| Compound | Band gap (eV) |
|---|---|
| Gd2CCl2 | 0.39 |
| GdMnO3 | 1.2 |
| GdBi2ClO4 | 2.34 |
| Gd2S3 | 2.55 |
| Gd2MoO6 | 3.28 |
| Gd2Ti2S2O5 | 1.88 |
| Gd2InSbO7 | 2.9 |
| CaGdAlO4 | 4.5 |
| Gd2Cl3 | 0.85 |
| GdTe | 0 |